| Crystal | $E_g$ (eV) |
|---|---|
| Ge0.914Sn0.086 | 0.59 |
| Tl₄GeS₄ | 2.1 |
| Cu₂EuGeSe₄ | 1.74 |
| zirconium monogermanide (ZrGe) | 0 |
| Ba₃GeTeS₄ | 2.5 |
| Li₂CdGeS₄ | 3.15 |
| Cd₄GeSe₆ | 1.77 |
| K₂Cu₂GeS₄ | 2.3 |
| copper germanium selenide (Cu₂GeSe₃) | 0.78 |
| NaBa₄Ge₃S₁₀Cl | 3.49 |